ScV0.6P0.4O4
Band-gap energy: 3.2 eV

Sr5Nb4O15
Band-gap energy: 4.04 eV